Table 6. Band gap of some solids
Material	$E_g$ (eV)
BiCuSO	1.07
bismuth pyrotitanate	3.0
BiOIO3	3.2
Ba2LaBiO6	1.6
Na3BiO4	2.61
thallium bismuth sulfide (TlBiS2)	0.4
bismuth silicon oxide (Bi12SiO20)	3.25
TlBiP2Se6	1.23
Bi12SnO20	2.86
BiYWO6	2.71